Some typical values of the band gap are 3.08 eV for Er3GaS6 and 1.44 eV for Tl2SnS3.